| Material | $E_g$ (eV) |
|---|---|
| BaPtP | 0 |
| BaBiClO2 | 3.71 |
| Ba(CuSe)2 | 1.63 |
| BaGeOS2 | 4.43 |